Experimental results

- CuAl2 (I4/mcm, powder): bulk modulus (measured) 117 GPa
- Ti(CoO2)2 (Fd-3m, 295 K): bulk modulus (measured) 175.5 GPa
- Mg(HO)2 (P-3m1): bulk modulus (measured) 42 GPa
- Sm2Ir2O7 (Fd-3m, powder, pyrochlore, 300 K): bulk modulus (measured) 200.7 GPa